The forbidden gap in AgMnO2 amounts to about 1.43 eV.

The valence and conduction bands of AgGaO2 (β) are separated by around 2.18 eV.

The forbidden gap of AgAlGeSe4 (2.02 eV) is narrower than that of AgLaSiS4 (P21/c) (3.33 eV).